composition, source, value [K]
"La(MnGe)2 (I4/mmm, powder): Néel temperature of LaMn2Ge2: onset on cooling from the paramagnet of an antiferromagnetic flat spiral (neighbouring Mn spins antiparallel within each Mn plane, rotating from plane to plane along c); paramagnetic at 430 K", experimental, 420